Antimony triiodide (SbI3) is a semiconductor. Its band gap is approximately 2.3 eV.

C18H42Bi2I9N3 possesses a band gap of around 2.02 eV.

For thallium monoiodide (TlI), E_g = 2.8 eV.

C8H22N2OBi2I8 has a 1.91 eV band gap.

Cesium iodate is a wide-gap material with a band gap of 4.2 eV.

Bi5O7I has a band gap of about 2.59 eV.

Cs2SnI3Br3 is a semiconductor with a band gap of 1.43 eV.

BiI0.3Br0.7 is known to have a band gap of 0.2 eV.

The valence and conduction bands of niobium pentaiodide are separated by around 1.0 eV.

How wide is the band gap in bismuth sulfoiodide (BiSI)? It's around 1.63 eV.